Laboratory data

- LuVO4 (I41/amd, powder, 295 K): unit cell (experimental) a = 7.027 Å, c = 6.231 Å
- YNi5 (P6/mmm): unit cell (experimental) a = 4.892 Å, c = 3.975 Å
- NbN (Fm-3m): unit cell (experimental) a = 4.389 Å, 10.57 Å³ per atom
- ScF3 (Pm-3m, 300 K): unit cell (experimental) a = 4.013 Å, 16.15 Å³ per atom
- Mn2V2O7 (C2/m): unit cell (experimental) 12.85 Å³ per atom
- Ag2.00Pd2.99Fe0.02S0.99 (P4332): unit cell (experimental) a = 7.247 Å
- NdCu4P2 (Pnnm): unit cell (experimental) a = 11.003 Å, b = 14.675 Å, c = 3.905 Å, 15.01 Å³ per atom
- Ba0.75K0.25Fe2As2 (Fmmm, 1.7 K): unit cell (experimental) a = 5.564 Å, b = 5.548 Å, c = 13.103 Å
- Tl2PdCl4 (P4/mmm): unit cell (experimental) a = 7.163 Å, c = 4.282 Å, 31.39 Å³ per atom
- Sc1.024Ir2In0.976 (Fm-3m): unit cell (experimental) a = 6.4 Å
- V2Zn2O7 (C2/m): unit cell (experimental) 12.71 Å³ per atom
- Ti6O11 (P-1): unit cell (experimental) a = 5.56 Å
- H2C2N (Pna21, 250 K): unit cell (experimental) a = 11.682 Å, b = 9.492 Å, c = 3.79 Å, 10.51 Å³ per atom
- C6Al2Cl10N2S2Se2 (P21/c, 293 K): unit cell (experimental) a = 9.119 Å, b = 12.026 Å, c = 9.882 Å
- Na3SmBr6 (R-3): unit cell (experimental) a = 7.408 Å, c = 19.989 Å
- H6PtC4S6 (P21/c, 100 K): unit cell (experimental) 14.90 Å³ per atom